The conduction band of FeAgO2 lies about 1.82 eV above its valence band. The band gap of Cs2AgTlCl6 is approximately 1.96 eV.